Nb₃S₄ has a forbidden gap of 0 eV. It is a metal. Triniobium aluminide (Nb₃Al) is metallic, so its forbidden gap is 0 eV.